Laboratory data

[measured] Ag (Fm-3m): Heat of solution of Au in solid fcc Ag in the dilute limit, per Au atom, relative to pure solid Ag and Au; negative means exothermic dissolution: value = -0.19 eV
[measured] CaF2 (Fm-3m): Photon energy of the intense vacuum-ultraviolet absorption band that appears in CaF2 when a trace of F- is replaced by H- (anion-site hydride centres; dilute limit, concentration not stated). It is a band position below the host's absorption edge, not a shift: value = 7.7 eV
[measured] NaBr (Fm-3m): Photon energy of the C absorption band of dilute Pb2+ dopant ions in NaBr (6s2 1S0 to 6s6p 1P1, the spin-allowed transition), lying below the host's absorption edge; the band's own energy, not a shift; Pb amount and temperature not stated: value = 5.64 eV
[measured] CsI (Pm-3m, 9 K): Band gap at a hydrostatic pressure of 80 bar (practically zero pressure) and 9 K, the starting value of a pressure run to 6 kbar, from the n=2 and n=3 exciton lines: value = 6.139 eV
[measured] CdSe (P63mc, film): Fundamental band gap, extrapolated to 0 K, of CdSe in the zinc-blende phase instead of wurtzite (absolute value: measured exciton energy of 1.742 eV plus a 13 meV binding energy): value = 1.755 eV
[measured] GaN (P63mc, wurtzite): direct gap bowing of AlxGa1-xN, x from XRD, mainly x below 0.5: value = 0.7 eV
[measured] Ga2O3 (R-3c, film, 23 K): Peak photon energy of the below-gap luminescence band of corundum alpha-Ga2O3 tentatively assigned, by analogy with beta-Ga2O3, to donor-acceptor recombination from oxygen-vacancy donors to gallium-vacancy or oxygen-interstitial acceptors (an emission energy, not a level measured from a band edge): value = 2.6 eV
[measured] LiInSe2 (Pna21): Hole-trap level above the valence-band maximum (Ev + 0.30 ± 0.05 eV), tentatively assigned to the (0/−) acceptor transition of the Li-on-In antisite: value = 0.3 eV